Experimental results

- Cs2PtCl6 (Fm-3m, powder): Blue shift per GPa of hydrostatic pressure of the centroid of the broad Pt4+ photoluminescence band (677 nm at zero pressure, 638 nm at 5.67 GPa), linear fit over 0 to 5.67 GPa; positive means the wavelength shortens. This is a strongly Stokes-shifted triplet emission, not the band gap: value (measured) 7.19 nm/GPa